The valence and conduction bands of HoFe0.5Cr0.5O3 are separated by around 1.94 eV. FeCo has no band gap: it is a metal.